formula, source, unit cell
"TbNi4Co (P6/mmm, hexagonal CaCu5-type (paper writes MgCu5 type), 300 K)", experimental, "a = 4.9 Å, c = 3.98 Å"
PuB (Fm-3m), experimental, "a = 4.91 Å, 14.8 Å³ per atom"
CsAlAs2O7 (P-1), experimental, "a = 6.49 Å, b = 6.71 Å, c = 8.36 Å"
"Rb3FeMo4O15 (P21/c, 293 K)", experimental, 16.9 Å³ per atom
"LuBO3 (R-3c, powder)", experimental, "a = 4.91 Å, c = 16.21 Å"
BaIrO3 (Pm-3m), experimental, "a = 4.1 Å, 13.8 Å³ per atom"
"Zn5Te4Se (F-43m, 200 nm)", experimental, a = 6.05 Å
"Cs4Mg3CaF12 (R-3m, 296 K)", experimental, "a = 6.22 Å, c = 29.81 Å"